| Material | Eg (eV) |
|---|---|
| SnCu5 | 0 |
| SnIn4S8 | 2.0 |
| CaSnO3 | 4.4 |
| SnZrSe3 | 1.07 |
| Nd2Sn2O7 | 3.5 |
| Ca2Sn | 0.9 |